Experimental results

When ZrCo2 (Fd-3m, down to 4.2 K, by magnetic measurements) is measured, the magnetic order is none.

When YbBi2IO4 (P4/mmm, at low temperature) is measured, the magnetic order is antiferromagnetic.

When As2PdU (P4/nmm, in ferromagnetic layers stacked ++-- along c, at 8.7 K, by neutron diffraction) is measured, the magnetic order is antiferromagnetic.

When Pr (Fm-3m, by magnetic susceptibility) is measured, the magnetic order is ferromagnetic.

Researchers measured Ni3Pr (R-3m, at low temperature) and found that its magnetic order is ferromagnetic.

Researchers measured EuSi2 (I41/amd, by magnetic susceptibility, on an epitaxial film, at low temperature) and found that its magnetic order is antiferromagnetic.

When GdI2 (P63/mmc, powder) is measured, the magnetic order is ferromagnetic.

When GdFe3(BO3)4 (P3121, of the Fe moments, by antiferromagnetic resonance, on a single crystal, at low temperature, for Fe) is measured, the magnetic order is antiferromagnetic.

Researchers measured SrFe12O19 (P63/mmc, ceramic, M-type hexagonal magnetoplumbite, 300 K) and found that its magnetic order is ferrimagnetic.

Researchers measured V6O13 (Pc, by magnetic susceptibility, on single crystals, at low temperature) and found that its magnetic order is antiferromagnetic.

When GdAuMg (P-62m, hexagonal ZrNiAl type) is measured, the magnetic order is antiferromagnetic.

When NdMg2Cu9 (P63/mmc, of the Nd moments, by magnetisation and heat capacity, on a single crystal, at low temperature, for Nd) is measured, the magnetic order is antiferromagnetic.